Experimental results

U (Cmcm, 300 K) | experimental | elastic constant C23 108 GPa
Bi2Ga4O9 (Pbam, 295 K) | experimental | elastic constant C23 70.5 GPa
Gd2SiO5 (P21/c) | experimental | elastic constant C23 102 GPa
La2CuO4 (Cmce, orthorhombic) | experimental | elastic constant C23 99.1 GPa